Values from experiment

compound, source, unit cell
RbLiSO4 (P21/c), measured, 15.01 Å³ per atom
"UN (Fm-3m, polycrystal, 92.2% dense)", measured, a = 4.889 Å
CaCO3 (R-3c), measured, "a = 4.988 Å, c = 17.068 Å, 12.26 Å³ per atom"
"Ba2Li2P12Pb7O40 (P-1, 296 K)", measured, 13.95 Å³ per atom
"RbAgUSe3 (Cmcm, 153 K)", measured, a = 4.206 Å
"NOHIF7 (P-1, 120 K)", measured, "a = 4.942 Å, b = 7.923 Å, c = 8.163 Å"
Na2S2O7 (P-1), measured, 12.47 Å³ per atom
"Ag2PO3F (C2/c, 293 K)", measured, 13.63 Å³ per atom
"CoH12C4O8 (P21/c, 293 K)", measured, 8.38 Å³ per atom
"HoCrO4 (I41/a, powder)", measured, "a = 5.002 Å, c = 11.266 Å"
Ni2B (I4/mcm), measured, "a = 4.991 Å, c = 4.247 Å"
"C8H20Cl2N14 (P-1, 110 K)", measured, "a = 8.851 Å, b = 8.872 Å, c = 11.529 Å"